Table 2. Forbidden gap of some solids
Material	Eg (eV)
EuPt4Ge12	0
Ag2CdGeS4	2.32
Co2MnGe	0
AgGaGe2Se6	2.15